Laboratory data

composition, source, thermal conductivity [W/(m K)]
"Pb0.5Sn0.5Te (Fm-3m, subtracted, 295 K)", measured, 0.77
"SrWO4 (I41/a, along c, 303.15 K)", measured, 2.948
"Y2O3 (Ia-3, 300 K)", measured, 12.72
"RuSb2Te (Im-3, subtracted, 295 K)", measured, 2.8
"Nd3Ga5O12 (Ia-3d, 298 K)", measured, 7.62
"ZrCoSb (F-43m, polycrystal, subtracted, 300 K)", measured, 15.13
"Sc2SiO5 (C2/c, polycrystal, 295 K)", measured, 2.41
"GaP (F-43m, 300 K)", measured, 77
"SnTe (Fm-3m, polycrystal, subtracted, 323 K)", measured, 3.78
"In0.53Ga0.47As (F-43m, 295 K)", measured, 5.4
"AgTlI2 (I4/mcm, polycrystal, 300 K)", measured, 0.248
"SiBiTe3 (R-3, polycrystal, subtracted, 310 K)", measured, 0.85
"YPO4 (I41/amd, polycrystal, 98% dense, 293 K)", measured, 12.02
"BaTiO3 (P4mm, along c, 300 K)", measured, 4
"BaTiS3 (P63cm, along c, 295 K)", measured, 1.69
"BaWO4 (I41/a, in the basal plane, 323.15 K)", measured, 2.324
"Ca2.958Fe0.042Al2Si3O12H0.28 (Ia-3d, 295 K)", measured, 4.1
"CsAg2I3 (Pnma, polycrystal, 98% dense, 295 K)", measured, 0.15
"ZnSe (F-43m, 295 K)", measured, 13.3
"Y3Ga5O12 (Ia-3d, 300 K)", measured, 9
"NaF (Fm-3m, 300 K)", measured, 16.5
"AlSb (F-43m, 300 K)", measured, 56
"Cu0.01Bi2Te2Se (R-3m, subtracted, 295 K)", measured, 0.6
"SiC (P63mc, 6-layer polytype, in the basal plane, 300 K)", measured, 390